{"formula": "TiN (Fm-3m, film)", "source": "lab-measured", "unit cell": "a = 4.25 Å"}
{"formula": "VPt2 (Immm, powder)", "source": "lab-measured", "unit cell": "c = 8.302 Å"}
{"formula": "Sr3Ti2O7 (I4/mmm)", "source": "lab-measured", "unit cell": "a = 3.899 Å, c = 20.4 Å, 12.92 Å³ per atom"}
{"formula": "Cu2GeSe3 (Cc, 293 K)", "source": "lab-measured", "unit cell": "21.48 Å³ per atom"}
{"formula": "BaGd2PdO5 (P4/mbm)", "source": "lab-measured", "unit cell": "a = 6.608 Å, c = 5.873 Å, 14.25 Å³ per atom"}
{"formula": "PH3O4 (P21/c, 295 K)", "source": "lab-measured", "unit cell": "8.67 Å³ per atom"}
{"formula": "ScAu (Pm-3m)", "source": "lab-measured", "unit cell": "a = 3.369 Å"}
{"formula": "YTiO3 (Pnma, orthorhombic distorted perovskite, Pnma setting, 298 K)", "source": "lab-measured", "unit cell": "b = 7.618 Å"}
{"formula": "SrMo6S8 (R-3)", "source": "lab-measured", "unit cell": "a = 9.2 Å, c = 11.565 Å, 18.84 Å³ per atom"}
{"formula": "SrBe2N2 (I4/mcm)", "source": "lab-measured", "unit cell": "a = 5.621 Å, c = 7.551 Å, 11.93 Å³ per atom"}
{"formula": "RbCeS2 (R-3m)", "source": "lab-measured", "unit cell": "a = 4.249 Å, c = 22.851 Å"}
{"formula": "Mg2C3 (Pnnm, powder)", "source": "lab-measured", "unit cell": "b = 6.411 Å"}
{"formula": "ZrCl (R-3m)", "source": "lab-measured", "unit cell": "a = 3.41 Å, c = 26.66 Å, 22.37 Å³ per atom"}
{"formula": "Ca2SiO4 (P21/c)", "source": "lab-measured", "unit cell": "12.32 Å³ per atom"}
{"formula": "Zr0.9417Y0.0583O1.971 (P42/nmc)", "source": "lab-measured", "unit cell": "c = 5.174 Å"}
{"formula": "BaReH9 (P63/mmc, powder)", "source": "lab-measured", "unit cell": "a = 5.287 Å, c = 9.323 Å"}
{"formula": "Cu9P4H2O20 (P-1, 297 K)", "source": "lab-measured", "unit cell": "10.77 Å³ per atom"}
{"formula": "C2H6B5O2 (P-1, 153 K)", "source": "lab-measured", "unit cell": "9.67 Å³ per atom"}
{"formula": "Tb2Mn3Cu9P7 (P-6, 173 K)", "source": "lab-measured", "unit cell": "a = 9.602 Å, c = 3.787 Å, 14.40 Å³ per atom"}
{"formula": "SiCCl3F3 (C2/m)", "source": "lab-measured", "unit cell": "21.24 Å³ per atom"}
{"formula": "AgSbO3 (R-3, powder)", "source": "lab-measured", "unit cell": "c = 16.692 Å"}
{"formula": "LiAu3 (Pm-3m)", "source": "lab-measured", "unit cell": "a = 3.973 Å"}
{"formula": "LaN (Fm-3m)", "source": "lab-measured", "unit cell": "a = 5.301 Å, 18.62 Å³ per atom"}
{"formula": "GeIr (Pnma)", "source": "lab-measured", "unit cell": "a = 5.611 Å, b = 3.49 Å, c = 6.281 Å, 15.37 Å³ per atom"}